It takes 0.26 eV to lift an electron across the forbidden gap of ruthenium monosilicide.

The forbidden gap of ruthenium is 0 eV, as it is metallic.

For ruthenium diselenide, the forbidden gap is approximately 0.9 eV.

RuSi0.5Ge0.5 has a forbidden gap of 0.2 eV.

RuS1.96 has a forbidden gap of about 1.38 eV.

The forbidden gap in RuSbTe amounts to 0.5 eV.